Reported measurements

When ZnS0.11Se0.89 (F-43m, optical transmittance) is measured, the band gap is 2.6 eV.
Researchers measured Pb9As4S15 (R3m, powder, gratonite, diffuse reflectance spectroscopy) and found that its band gap is 1.6 eV.
When RbI (Fm-3m) is measured, the band gap is 5.8 eV.
When In2O3 (R-3c, film) is measured, the band gap is 3.0 eV.
When SnO2 (P42/mnm, nanostructure, UV-Vis optical band gap) is measured, the band gap is 3.6 eV.
When GeBi4Te7 (P-3m1, powder, temperature dependence of resistivity in the intrinsic region) is measured, the band gap is 0.2 eV.
Researchers measured BaZrN2 (P4/nmm, polycrystal, optical absorption edge (diffuse reflectance)) and found that its band gap is 2.0 eV.
When V2O3 (C2/c, at an unstated temperature) is measured, the band gap is 0.6 eV.
Researchers measured LiInSe2 (Pna21, optical absorption, 295 K) and found that its band gap is 2.8 eV.
When Ti0.98Zn0.02O2 (C2/m, doped, monoclinic TiO2(B), UV-Vis diffuse reflectance) is measured, the band gap is 3.2 eV.
When TiO2 (Pbca, powder, valence-loss EELS and UV-VIS diffuse reflectance) is measured, the band gap is 3.5 eV.
Researchers measured Al0.846In0.154N (P63mc, film, spectroscopic ellipsometry at room temperature) and found that its band gap is 4.7 eV.
When CuInTe2 (I-42d) is measured, the band gap is 0.9 eV.
Researchers measured Y0.90Dy0.05K0.05VO4 (I41/amd, optical absorption / diffuse reflectance) and found that its band gap is 3.7 eV.
When CuRhO2 (R-3m, 3-layer polytype, powder, absorption edge in diffuse reflectance) is measured, the band gap is 1.9 eV.
When ZnCu2GeSe4 (I-4, powder, diffuse reflectance) is measured, the band gap is 1.4 eV.